Table 7. Band gap of some solids
Material	$E_g$ (eV)
Ce2PdIn8	0
In4S5	0.9
Nb3In	0
Cs2In2Cl6	3.0
CdIn2Se2S2	1.95
Zn2In2S5	2.62